Experimental results

- Sr3GaSb3 (P21/c, polycrystal, 98% dense): Hall hole concentration of Sr3GaSb3 with a nominal 7% of its Ga replaced by Zn, an acceptor. It is up from 4e18 per cm3 in the undoped material at room temperature, and is about a quarter of what one hole per Zn would give: value (measured) 5 1e19 holes/cm3